Table 5. Energy gap of some solids
Material	E_g (eV)
NbPtGe	0
(NH4)2PtI6	1.36
LaInPt	0
Cu3Pt	0
Li2Pt3B	0
platinum disulfide	0.95
PtZr	0
rubidium hexaiodoplatinate(IV)	1.33
platinum diarsenide	0.5
LaPt	0